Ag₂BiO₃ is a semiconductor. Its bandgap is about 1.25 eV. Another example is ZnBi₁₂O₂₀, with a bandgap of 2.69 eV. KBiO₃ has a bandgap of around 2.04 eV. Bi₂YO₄Cl is characterized by a bandgap of about 2.5 eV.